The forbidden gap is 2.65 eV for Mn(SbO₂)₂, 1.45 eV for ThTeO, 6.1 eV for SrHfO₃ and 3.3 eV for SrCu₂O₂.